Values from experiment

Researchers measured LaMn0.97Sb2 (P4/nmm, 295 K) and found that its unit cell is a = 4.365 Å, c = 10.92 Å.
Researchers measured Cu0.665Ga0.635Ge0.36S2 (I-42d) and found that its unit cell is a = 5.323 Å, c = 10.127 Å.
When Sr7Nb6O21 (R-3) is measured, the unit cell is a = 5.67 Å, c = 48.364 Å, 13.20 Å³ per atom.
Researchers measured Ca3UO6 (P21) and found that its unit cell is 14.16 Å³ per atom.
Researchers measured GdCo2Ni3 (P6/mmm) and found that its unit cell is a = 4.934 Å, c = 3.974 Å.
When In0.96Pd1.9Cu1.14 (I4/mmm) is measured, the unit cell is a = 4.083 Å, c = 7.224 Å.
When Ta2Sn2O7 (Fd-3m) is measured, the unit cell is a = 10.48 Å, 13.08 Å³ per atom.
When Ti3AlC2 (P63/mmc, polycrystal) is measured, the unit cell is a = 3.079 Å, c = 18.589 Å.
When H24PtN8Cl2 (P21/c, 123 K) is measured, the unit cell is 9.59 Å³ per atom.
When Gd10Co3In10 (Pbam, powder) is measured, the unit cell is a = 25.602 Å, b = 24.099 Å, c = 3.627 Å.
Researchers measured C18H10O4 (P-1, 3-layer polytype, 173 K) and found that its unit cell is a = 6.903 Å, b = 7.037 Å, c = 7.779 Å.
Researchers measured Ta2FeO6 (P42/mnm) and found that its unit cell is a = 4.76 Å, c = 9.201 Å, 11.58 Å³ per atom.